compound, source, value [g/cm3]
"BeO (P63mc, powder, 2373 K): X-ray density of tetragonal P42/mnm (beta) BeO at 2100 °C, after the transition from wurtzite", lab-measured, 2.69
"TiO2 (Pbca): Density of TiO2 in the rutile structure (the density itself, not a difference), higher than the 4.12 g/cm3 of brookite (Pbca)", lab-measured, 4.27